UIrGa has no band gap: it is a metal.

UCo₂Ge₂ is a metal (Eg = 0 eV).

For UCo₂, the band gap is zero.

Uranium digermanide (UGe₂) is metallic, so its band gap is 0 eV.

FeGeU has a band gap of 0 eV. It is a metal.

Uranium tetraboride (UB₄) has a band gap of 0 eV. It is a metal.

UTl₃ has a band gap of 0 eV. It is a metal.

AlNiU has a band gap of 0 eV. It is a metal.

What is the band gap of UAsTe? It has none, as it is a metal.

Consider dicesium uranium hexachloride (Cs₂UCl₆), which has a band gap of 3.17 eV.